For BaHg, the band gap is zero. Ba is metallic, so its band gap is 0 eV. Ba2As2S4.8Se0.2 has a 1.92 eV band gap. Ba2AsSbSe5 is characterized by a band gap of 1.43 eV. What is the band gap of BaZrO3? It is about 5.3 eV. The accepted value for the band gap of Ba2ZnCu2(SeO)2 is 2.22 eV. CsBa2GeS4Cl possesses a band gap of about 3.33 eV. LiBaF3 has a wider band gap (9.8 eV) than BaFe1.79Se3 (0.3 eV). BaLa2Ti3O10 (Eg = 3.33 eV) is a wide-gap material.